Another example is CsCdInTe3, with a bandgap of about 1.78 eV.

EuGa2Te4 is characterized by a bandgap of around 1.1 eV.

CsInTe2 has a 2.16 eV bandgap.

ZnSe0.91Te0.09 possesses a bandgap of approximately 2.42 eV.